| Material | $E_g$ (eV) |
|---|---|
| hafnium nitride chloride | 3.5 |
| CsSnCl2.7Br0.3 | 2.71 |
| Gd₂CCl₂ | 0.39 |
| BiSbYO₄Cl | 2.35 |
| CuTeCl | 1.4 |
| Nb₂CCl₂ | 0 |
| RbPb₂Cl₅ | 4.83 |
| yttrium sesquichloride (Y₂Cl₃) | 1.14 |
| Cs₂Tl₂Cl₆ | 2.5 |
| bismuth(III) oxychloride | 3.22 |